Laboratory data

Task: give the experimental result for CeAlGe (I41md, body-centred tetragonal, 300 K).
Answer: highest zone-centre phonon 367 cm⁻¹

Task: give the experimental result for SiP (Cmc21).
Answer: highest zone-centre phonon 554 cm⁻¹

Q: What highest zone-centre phonon has been measured for CsCuCl3 (P6122, the highest Raman line between 100 and 320 cm⁻¹, at 9.2 K, by Raman spectroscopy, on a powder)?
A: 292 cm⁻¹.

Task: give the experimental result for Rb2PtC2 (P-3m1, powder).
Answer: highest zone-centre phonon 1833 cm⁻¹

Task: give the experimental result for Na2PdC2 (P-3m1, powder).
Answer: highest zone-centre phonon 1862 cm⁻¹

Q: What highest zone-centre phonon has been measured for Pb2WO5 (C2/m, powder)?
A: 923 cm⁻¹.

Task: give the experimental result for CaWO4 (I41/a, scheelite).
Answer: highest zone-centre phonon 912 cm⁻¹

Q: What highest zone-centre phonon has been measured for CoTiO3 (R-3, ilmenite, 300 K)?
A: 693 cm⁻¹.

Task: give the experimental result for BaC6 (P63/mmc, polycrystal).
Answer: highest zone-centre phonon 1501 cm⁻¹

Q: What highest zone-centre phonon has been measured for Li2Mn3GaO8 (Fd-3m)?
A: 639 cm⁻¹.

Q: What highest zone-centre phonon has been measured for YCrO4 (I41/amd, by Raman scattering, on a powder)?
A: 863 cm⁻¹.

Q: What highest zone-centre phonon has been measured for P (Cmce, few layer, black phosphorus (orthorhombic))?
A: 466 cm⁻¹.

Task: give the experimental result for KI (Fm-3m, film).
Answer: highest zone-centre phonon 101 cm⁻¹

Q: What highest zone-centre phonon has been measured for Fe4CoCuO8 (Fd-3m)?
A: 702 cm⁻¹.

Task: give the experimental result for Na2PtC2 (P-3m1, powder).
Answer: highest zone-centre phonon 1845 cm⁻¹

Q: What highest zone-centre phonon has been measured for Ba2CdTeO6 (Fm-3m, powder)?
A: 745 cm⁻¹.

Q: What highest zone-centre phonon has been measured for Cs2NaBiCl6 (Fm-3m, film)?
A: 286 cm⁻¹.

Q: What highest zone-centre phonon has been measured for YbVO4 (I41/amd)?
A: 898 cm⁻¹.

Task: give the experimental result for Mg2SiO4 (Pnma, 293 K).
Answer: highest zone-centre phonon 975 cm⁻¹

Task: give the experimental result for Cs3Sb2I9 (P-3m1, powder, layered polymorph, 300 K).
Answer: highest zone-centre phonon 166.3 cm⁻¹

Q: What highest zone-centre phonon has been measured for Ge (P63/mmc, 4-layer polytype, powder)?
A: 299 cm⁻¹.

Q: What highest zone-centre phonon has been measured for Cd(HO)2 (P-3m1, powder)?
A: 3607 cm⁻¹.

Q: What highest zone-centre phonon has been measured for Ge0.915Sn0.085 (Fd-3m, diamond cubic, biaxially strained, 300 K)?
A: 294.6 cm⁻¹.

Task: give the experimental result for Si0.92Ge0.08 (Fd-3m).
Answer: highest zone-centre phonon 517 cm⁻¹

Task: give the experimental result for RbI (Fm-3m, film).
Answer: highest zone-centre phonon 76 cm⁻¹

Task: give the experimental result for Pr2Ir2O7 (Fd-3m, 295 K).
Answer: highest zone-centre phonon 646.2 cm⁻¹

Q: What highest zone-centre phonon has been measured for CsTl0.9Cl3 (Fm-3m)?
A: 270 cm⁻¹.

Q: What highest zone-centre phonon has been measured for Bi (R-3m, film, rhombohedral A7 semimetal, 300 K)?
A: 97.73 cm⁻¹.

Q: What highest zone-centre phonon has been measured for Bi2Se3 (R-3m, 4 K)?
A: 177.7 cm⁻¹.

Q: What highest zone-centre phonon has been measured for AgCSN (C2/c, powder)?
A: 2150 cm⁻¹.

Q: What highest zone-centre phonon has been measured for CrVMoO7 (P-1, powder)?
A: 982 cm⁻¹.

Task: give the experimental result for Tl3VSe4 (I-43m, at 300 K, by Raman spectroscopy).
Answer: highest zone-centre phonon 366 cm⁻¹